Laboratory data

In the laboratory, NiFe2O4 (Fd-3m, inverse spinel) shows a unit cell of a = 8.337 Å.

In the laboratory, Fe0.99Te0.67Se0.33 (P4/nmm) shows a unit cell of c = 6.094 Å.

According to lab measurements, Mg0.95Nb0.05B2 (P6/mmm) has a unit cell of a = 3.083 Å, c = 3.524 Å.

According to lab measurements, InTe (I4/mcm, 300 K) has a unit cell of a = 8.438 Å, c = 7.141 Å.

In the laboratory, Ca2CrTaO6 (P21/c, powder, 295 K) shows a unit cell of a = 5.425 Å, b = 5.498 Å.

In the laboratory, H9C4N (P21/c, 205 K) shows a unit cell of 8.26 Å³ per atom.

In the laboratory, YMnO3 (P63cm, 293 K) shows a unit cell of a = 6.139 Å, c = 11.407 Å, 12.41 Å³ per atom.

In the laboratory, Ga3Co (P42/mnm, powder) shows a unit cell of a = 6.242 Å, c = 6.441 Å.

According to lab measurements, Nd2Zn3Ge6 (Cmcm, 293 K) has a unit cell of a = 5.909 Å, b = 24.619 Å, c = 5.906 Å, 19.53 Å³ per atom.

In the laboratory, H5NF2 (Pmna) shows a unit cell of a = 8.408 Å, b = 3.67 Å, c = 8.163 Å, 7.87 Å³ per atom.

In the laboratory, Li3AsO4 (Pnma, powder) shows a unit cell of b = 6.28 Å.

According to lab measurements, BaTeMoO5F2 (P21/c, 293 K) has a unit cell of 15.20 Å³ per atom.

According to lab measurements, Ni2MnIn (Fm-3m, L2_1 Heusler, cubic, 293 K) has a unit cell of a = 6.067 Å.

According to lab measurements, Na2MgB4H20N4 (I41/a, 298 K) has a unit cell of a = 9.413 Å, c = 12.722 Å, 9.09 Å³ per atom.

According to lab measurements, Ce3Ni1.69Sn7 (Cmmm, 295 K) has a unit cell of a = 4.556 Å, b = 27.3 Å, c = 4.572 Å.

According to lab measurements, SnSb2Te4 (R-3m, powder, hexagonal setting, 300 K) has a unit cell of a = 4.298 Å.